Values from experiment

Mn3Ge (P63/mmc, roughly, at 100 K, by neutron diffraction, on a powder, for Mn) by measurement -> ordered moment 2.5 μB
Ba2CoCu2(SO)2 (I4/mmm, powder, for Co, 5 K) by measurement -> ordered moment 4.5 μB
Cu1.07Mn0.93O2 (C2/m, doped, monoclinic crednerite, for Mn, 4 K) by measurement -> ordered moment 1.9 μB
ErFeO3 (Pnma, powder, for Er, 1.25 K) by measurement -> ordered moment 5.8 μB
Cr4AlCuS8 (F-43m, powder, for Cr, 2 K) by measurement -> ordered moment 2.2 μB
CoNi (Fm-3m, for Co) by measurement -> ordered moment 1.8 μB
RbMnAs (P4/nmm, at 10.6 K, by neutron diffraction, for Mn) by measurement -> ordered moment 4 μB
FeBr3 (R-3, for Fe, 4.8 K) by measurement -> ordered moment 4.9 μB
Co0.75Mn0.25 (Fm-3m, for Co) by measurement -> ordered moment 0.6 μB
CsFe2Se3 (Cmcm, for Fe, 4 K) by measurement -> ordered moment 1.7 μB
Mo4Er2Al3C3 (C2/c, powder, monoclinic i-MAX, for Er, 0.3 K) by measurement -> ordered moment 7.5 μB
NdNi4B (Imma, powder, for Nd, 1.6 K) by measurement -> ordered moment 3.1 μB